YbRh2Si2 has a bandgap of 0 eV. It is a metal. YbNiSn is a metal, with no bandgap. Y3Pd has a bandgap of 0 eV. It is a metal. Consider BaY2NiO5, which has a bandgap of 2.3 eV. Y3Co is a metal (E_g = 0 eV). YPtIn has no bandgap: it is a metal. The valence and conduction bands of Mg2YVO6 are separated by approximately 2.9 eV. For SrY2S4, E_g = 3.1 eV. Y2GdSbO7 is a semiconductor. Its bandgap is 2.44 eV. The bandgap of Fe3Si5Y2 is 0 eV, as it is metallic.